Table 6. Bandgap of some solids
Material	Eg (eV)
aluminum orthophosphate	8.1
holmium orthovanadate	3.79
OsW	0
AlOs	0
NpOs₂	0
osmium disulfide	2.0